Values from experiment

composition, source, value [at% Ag]
"TePb (Fm-3m, 967 K): Solubility limit of Ag in rock-salt PbTe, dissolved as Ag2Te and in equilibrium with Ag2Te, at 694 °C; the solubility rises with temperature (endothermic dissolution)", measured, 14.9